[measured] HgTe (F-43m): Solubility limit of Mn on the Hg site of HgTe: the largest Mn content at which Hg1-xMnxTe stays single-phase zinc blende below 650 degC; beyond it MnTe2 appears as a second phase: value = 35 mol% MnTe